Values from experiment

Co2Te3O8 (C2/c, powder) | measured | highest zone-centre phonon 756 cm⁻¹